[experimental] UTl3 (Pm-3m, for U): ordered moment = 1.6 μB
[experimental] MgCr2O4 (I41/amd, for Cr): ordered moment = 2.1 μB
[experimental] USi2Rh2 (I4/mmm, at 4.2 K, by neutron diffraction, on a polycrystal, for U): ordered moment = 2 μB
[experimental] EuO0.96 (Fm-3m, film, 11.7 nm, for Eu, 5 K): ordered moment = 7.1 μB
[experimental] TbMnSi (Pnma, powder, for Mn, 2 K): ordered moment = 3.3 μB
[experimental] Pr2Ru2O7 (Fd-3m, powder, cubic pyrochlore, for Ru, 1.5 K): ordered moment = 1.5 μB
[experimental] Ce3TiSb5 (P63/mcm, the greatest amplitude in two coexisting magnetic phases, at 1.5 K, by neutron diffraction, on a powder, for Ce): ordered moment = 2.1 μB
[experimental] CrCl3 (R-3, 6-layer polytype, film, 1 layer, for Cr): ordered moment = 2.8 μB
[experimental] Nd2ScNbO7 (Fd-3m, pyrochlore, Sc/Nb disordered on B site, for Nd): ordered moment = 2.2 μB
[experimental] Ba2TmRuO6 (Fm-3m, powder, for Tm, 10 K): ordered moment = 1.9 μB
[experimental] MnGa4 (Im-3m, powder, cubic PtHg4 type, for Mn, 1.5 K): ordered moment = 0.8 μB
[experimental] CeRhIn4.9Sn0.1 (P4/mmm, tetragonal HoCoGa5-type, for Ce): ordered moment = 0.58 μB
[experimental] Nd0.97MnAsO0.95F0.05 (P4/nmm, doped, ZrCuSiAs type tetragonal, for Nd, 4 K): ordered moment = 2.1 μB
[experimental] CrCl3 (P3212, 6-layer polytype, film, 1 layer, for Cr): ordered moment = 2.8 μB
[experimental] Mn3O6Re (P21/c, the largest, on the perovskite's A sites, at 10 K, by neutron diffraction, on a powder, for Mn): ordered moment = 4.5 μB
[experimental] CeSnPt (Pnma, for Ce, 2 K): ordered moment = 0.84 μB
[experimental] CeRh0.6Co0.4In5 (P4/mmm, for Ce): ordered moment = 0.31 μB
[experimental] Sr2CuWO6 (I4/m, at 3 K, by neutron diffraction, on a powder, for Cu): ordered moment = 0.57 μB
[experimental] Sr2Fe3Se2O3 (Pbam, powder, for Fe, 2 K): ordered moment = 3.5 μB
[experimental] BaMn2As2 (I4/mmm, at 10 K, by neutron diffraction, on a powder, for Mn): ordered moment = 3.9 μB
[experimental] Fe3Al (Fm-3m, for Fe): ordered moment = 2.2 μB
[experimental] CsCoCl3 (P63/mmc, for Co): ordered moment = 3.1 μB
[experimental] ScTaFe4 (P63/mmc, for Fe, 1.5 K): ordered moment = 0.38 μB
[experimental] Cr2As (P4/nmm, for Cr): ordered moment = 0.4 μB
[experimental] Tb0.6La0.4RhIn5 (P4/mmm, tetragonal HoCoGa5-type, for Tb): ordered moment = 8.8 μB
[experimental] Ce(BC)2 (P4/mbm, powder, for Ce, 4.7 K): ordered moment = 1.5 μB
[experimental] Mn2Mo3O8 (P63mc, powder, for Mn, 4.2 K): ordered moment = 4.3 μB
[experimental] LaVO3 (Pnma, roughly, by neutron scattering, for V): ordered moment = 1.3 μB
[experimental] Cr2CuSe4 (Fd-3m, by polarised neutron diffraction, on a single crystal, for Cr): ordered moment = 2.6 μB
[experimental] Ba2MnTeO6 (Fm-3m, powder, for Mn, 2.1 K): ordered moment = 4.3 μB
[experimental] Mn (I-43m, for Mn): ordered moment = 0.2 μB
[experimental] PrFeAsO (Cmme, powder, orthorhombic low-temperature phase, for Pr, 5 K): ordered moment = 0.84 μB